Ge₂SeS (E_g = 1.28 eV) is a semiconductor.

Se (hexagonal) is a semiconductor with a bandgap of 1.8 eV.